Experimental results

AcBrO (P4/nmm) | measured | unit cell a = 4.28 Å, c = 7.41 Å, 22.62 Å³ per atom
C4H6LiN3O6 (P-1, 293 K) | measured | unit cell 9.40 Å³ per atom
Cr (P63/mmc) | measured | unit cell a = 2.714 Å, c = 4.41 Å, 14.07 Å³ per atom
LaIr2 (Fd-3m) | measured | unit cell a = 7.686 Å, 18.92 Å³ per atom
NiSb2 (Pnnm) | measured | unit cell a = 5.17 Å, b = 6.31 Å, c = 3.83 Å
Nb3Al (Pm-3n) | measured | unit cell a = 5.187 Å
Fe0.95Ni0.05Se (P4/nmm) | measured | unit cell a = 3.771 Å, c = 5.508 Å
C2H6N5Cl (P212121, 233 K) | measured | unit cell a = 5.611 Å, b = 6.778 Å, c = 16.35 Å, 11.10 Å³ per atom
BaSrTi2O6 (Pm-3m) | measured | unit cell a = 3.935 Å
CeAgAl3 (Cmcm) | measured | unit cell a = 6.205 Å, b = 10.837 Å, c = 6.118 Å
Na3VP3NO9 (P213, 298 K) | measured | unit cell a = 9.448 Å, 12.40 Å³ per atom
CuWO4 (P-1) | measured | unit cell a = 4.71 Å, b = 5.845 Å, c = 4.888 Å